Cu2FeSnS4 is a semiconductor. Its energy gap is approximately 1.5 eV.

Consider BaFe2S3, which has an energy gap of 0.16 eV.

SmFeO3 is known to have an energy gap of about 2.06 eV.

What is the energy gap of FeB4? It has none, as it is a metal.

Gd2FeSbO7 is characterized by an energy gap of 2.15 eV.

TlFeTe2 ($E_g$ = 0.42 eV) is a narrow-gap material.